TaON (P21/c)
Band-gap energy: 2.4 eV

NaV2O5
Band-gap energy: 0.9 eV

SnWO4 (α)
Band-gap energy: 1.7 eV

Ti0.96Cu0.04O2
Band-gap energy: 3.06 eV